Li₂ZnGeSe₄
Forbidden gap: 2.5 eV

ZnSnP₁₄
Forbidden gap: 1.6 eV

ZnLu₂S₄
Forbidden gap: 3.7 eV

Cu2ZnSn0.5Ge0.5S4
Forbidden gap: 1.94 eV